cobalt ditelluride (CoTe2)
Energy gap: 0 eV

digallium tritelluride
Energy gap: 1.1 eV